Bandgap
- LiB3O5: 7.78 eV
- K4Nb6O17: 3.3 eV
- BiCoO3: 1.7 eV
- Li2Ti6O13: 3.52 eV
- Ba3In2O5Cu2S0.5Se1.5: 1.44 eV
- Ba2CoWO6: 2.46 eV